Values from experiment

- C26H10F2N4S2 (P-1): unit cell (lab-measured) a = 7.16 Å, b = 7.95 Å, c = 9.11 Å
- CrNi2.21 (Fm-3m): unit cell (lab-measured) a = 3.56 Å
- NbFe(PbO3)2 (Cm, 290 K): unit cell (lab-measured) a = 5.67 Å, b = 5.67 Å, c = 4.01 Å
- Cu0.92Co0.08MnSb (F-43m, half-Heusler C1b, 300 K): unit cell (lab-measured) a = 6.09 Å
- Li0.072Na0.528Ba0.4Nb0.6Ti0.4O3 (Pm-3m, cubic perovskite, 300 K): unit cell (lab-measured) a = 3.98 Å
- TlPO4 (Cmcm): unit cell (lab-measured) a = 5.39 Å, b = 8.01 Å, c = 7.07 Å
- CsH5S2N2O6 (P212121, 295 K): unit cell (lab-measured) a = 5.24 Å, b = 6.26 Å, c = 24.75 Å, 12.7 Å³ per atom
- Dy2Ni3Si5 (Ibam, polycrystal, 15 K): unit cell (lab-measured) a = 9.53 Å, b = 11.06 Å, c = 5.62 Å
- Al2ZnO4 (Fd-3m, powder): unit cell (lab-measured) a = 8.08 Å
- In0.97Cd0.03 (I4/mmm): unit cell (lab-measured) c = 4.88 Å
- K2NaGaF6 (Fm-3m, powder, 293 K): unit cell (lab-measured) a = 8.26 Å
- CeFe4P12 (Im-3, 300 K): unit cell (lab-measured) a = 7.79 Å
- TiCl3 (R-3): unit cell (lab-measured) a = 6.12 Å, c = 17.5 Å, 23.7 Å³ per atom
- SrH2 (Pnma, powder): unit cell (lab-measured) a = 6.38 Å, b = 3.87 Å, c = 7.32 Å
- Au (Fm-3m): unit cell (lab-measured) a = 4.08 Å, 17.0 Å³ per atom
- SrVO3 (Pm-3m, powder): unit cell (lab-measured) a = 3.84 Å
- Mn3InC (Pm-3m, powder): unit cell (lab-measured) a = 4 Å
- Pb0.97Sn0.03Se (Fm-3m): unit cell (lab-measured) a = 6.12 Å
- Y0.992La0.008As0.994P0.006O4 (I41/amd, 295 K): unit cell (lab-measured) a = 7.07 Å
- Eu3AuO6 (P-1): unit cell (lab-measured) 14.3 Å³ per atom
- Na2S (Fm-3m): unit cell (lab-measured) a = 6.53 Å, 23.2 Å³ per atom
- H5C5BrNCl (P-1, 295 K): unit cell (lab-measured) 13.2 Å³ per atom
- C12H6BN2S2 (P-1, 173 K): unit cell (lab-measured) 12.5 Å³ per atom
- EuFe2As1.6P0.4 (I4/mmm, 300 K): unit cell (lab-measured) a = 3.89 Å, c = 11.89 Å
- Gd2SiTeO4 (Pbcm, 153 K): unit cell (lab-measured) a = 6.17 Å, b = 7.06 Å, c = 11.06 Å, 15.0 Å³ per atom
- CaB6 (Pm-3m): unit cell (lab-measured) a = 4.15 Å, 10.2 Å³ per atom
- TlFeS2 (C2/m): unit cell (lab-measured) a = 11.64 Å, b = 5.3 Å, c = 6.8 Å
- C8H8CdN4S2 (C2/c, 150 K): unit cell (lab-measured) 12.2 Å³ per atom
- NiFe2(PO4)2 (P21/c, powder, 295 K): unit cell (lab-measured) a = 5.99 Å, b = 4.73 Å, c = 10.36 Å
- C18H16O4S2 (P21/c, 293 K): unit cell (lab-measured) a = 12.16 Å, b = 8.76 Å, c = 7.88 Å
- YIrSi (Pnma, powder): unit cell (lab-measured) a = 6.79 Å, b = 4.18 Å, c = 7.46 Å
- Zn2CdTe3 (F-43m): unit cell (lab-measured) a = 6.23 Å